Y3Sc2Al3O12
Band gap: 6.0 eV

ScPdSb
Band gap: 0.23 eV

Sc2S3
Band gap: 2.8 eV

ScBr3
Band gap: 3.5 eV